It takes 3.5 eV to lift an electron across the band gap of CsZn0.25W1.75O6. Na2ZnSe2 (E_g = 2.9 eV) is a semiconductor. E_g(Eu(ZnAs)2) = 1.12 eV. ZFO (ZnFe2O4) (E_g = 1.9 eV) is a semiconductor. Take the band gap of Li0.5Zn0.5Ge1.5Ga0.5N3 to be 3.27 eV. Zinc oxide (E_g = 3.35 eV) is a wide-gap material.